| Material | Energy gap (eV) |
|---|---|
| MgEr2S4 | 2.38 |
| CdIn2Se2S2 | 1.95 |
| Sr2SnS3F2 | 3.06 |
| NiNb3S6 | 0 |
| HfS1.6Se0.4 | 1.73 |
| Pb7S2Br10 | 2.0 |